The band gap in tetracesium lead hexabromide (Cs₄PbBr₆) amounts to around 3.9 eV. Cs₂AgTlBr₆ is characterized by a band gap of 0.95 eV.